Band gap
- Cd0.95Mn0.05Te: 1.66 eV
- Cd0.97Be0.03Te: 1.61 eV
- lanthanum copper oxytelluride: 2.31 eV
- SiSbTe3: 0.6 eV
- SiBiTe3: 0.25 eV
- K6CdTe4: 2.51 eV